Laboratory data

| composition | bulk modulus [GPa], measured |
|---|---|
| Zn0.79Be0.21Te (F-43m, zincblende) | 52.54 |
| SrWO4 (I41/a, powder, scheelite) | 63 |
| MgGeO3 (R-3, ilmenite) | 187 |
| Tb2Ti2O7 (Fd-3m) | 199 |
| BaF2 (Fm-3m, 298 K) | 58.1 |
| AlHO2 (Pnma) | 145.3 |
| Be (P63/mmc, hcp, 300 K) | 114 |
| Mg3(PO4)2 (P21/c, powder, chopinite (Mg-sarcopside), Mg3(PO4)2-II, 300 K) | 81.6 |
| YbPd (Pm-3m, 295 K) | 47.18 |
| Ca2MgSi2O7 (P-421m, powder) | 93.5 |
| Bi2Se3 (R-3m, powder) | 32.9 |
| CsCaF3 (Pm-3m) | 50.9 |
| Ca2C3 (C2/m, powder, monoclinic C2/m) | 84 |
| CsPb2Cl5 (I4/mcm, tetragonal layered, 300 K) | 13.1 |
| DyMnO3 (Pnma, powder, orthorhombic perovskite, 300 K) | 170 |
| Zn(CN)2 (Pn-3m, powder, cubic, head-to-tail disordered cyanide, 150 K) | 36.8 |